| Compound | E_g (eV) |
|---|---|
| Hg4K | 0 |
| KEuGeS4 | 1.71 |
| KAgTeS3 | 2.4 |
| K2CdSnS4 | 2.2 |
| K0.8Ti1.73Li0.27O4 | 3.79 |
| K4GeP4S12 | 3.0 |